Reported measurements

## Cs3ZnBr5 (I4/mcm, at 589 nm, least principal value)
Lab-measured results
refractive index: 1.682

## Ca2SiO4 (P21/c, at 589 nm, least principal value)
Lab-measured results
refractive index: 1.707

## LiIO3 (P63, at 1060 nm, in the basal plane)
Lab-measured results
refractive index: 1.86

## CsCuCl3 (P6122, powder, at 589 nm, along c)
Lab-measured results
refractive index: 1.885

## NaCr(SiO3)2 (C2/c, at 589 nm, least principal value)
Lab-measured results
refractive index: 1.765

## Na2CaS2O8 (C2/c, powder, at 589 nm, middle principal value)
Lab-measured results
refractive index: 1.53

## NaNO2 (Imm2, along b)
Lab-measured results
refractive index: 1.6547

## LiLu0.995Ho0.005F4 (I41/a, at 543 nm, in the basal plane)
Lab-measured results
refractive index: 1.464

## RbNiCl3 (P63/mmc, at 589 nm, along c)
Lab-measured results
refractive index: 1.796

## K2NaTiF6 (Fm-3m, powder, at 589 nm)
Lab-measured results
refractive index: 1.408

## ZnO (P63mc, at 600 nm, in the basal plane)
Lab-measured results
refractive index: 1.9985

## PbSe (Fm-3m, film, at 4700 nm, 295 K)
Lab-measured results
refractive index: 5

## Si (Fd-3m, at 1543 nm, diamond)
Lab-measured results
refractive index: 3.476

## Ba2Ti(SiO4)2 (P4bm, at 852.11 nm, along c)
Lab-measured results
refractive index: 1.7566

## PrScO3 (Pnma, film, at 400 nm)
Lab-measured results
refractive index: 2.2

## NaClO4 (Cmcm, powder, at 589 nm, middle principal value)
Lab-measured results
refractive index: 1.461

## Al0.507Ga0.493N (P63mc, film, at 1064 nm, in the basal plane)
Lab-measured results
refractive index: 2.182

## CuH4Pb2(ClO2)2 (P4mm, at 589 nm, in the basal plane)
Lab-measured results
refractive index: 1.98

## CaMg(SiO3)2 (C2/c, powder)
Lab-measured results
refractive index: 1.695

## Na2CO3 (C2/m, at 589 nm, least principal value)
Lab-measured results
refractive index: 1.41

## Tl2CoS2O14H12 (P21/c, powder, at 589 nm, greatest principal value)
Lab-measured results
refractive index: 1.624

## BaF2 (Fm-3m, at 600 nm, 295 K)
Lab-measured results
refractive index: 1.4746

## Li2CO3 (C2/c, at 589 nm, middle principal value)
Lab-measured results
refractive index: 1.567

## Sr2SiO4 (P21/c, at 589 nm, greatest principal value)
Lab-measured results
refractive index: 1.756